GeI₂ is a semiconductor. Its gap is approximately 2.59 eV.

The gap of Ba0.999Eu0.001ClI is approximately 6.26 eV.

TlPb₂Br₃I₂ exhibits a gap of 2.53 eV.

AgI (wurtzite) ($E_g$ = 3.0 eV) is a semiconductor.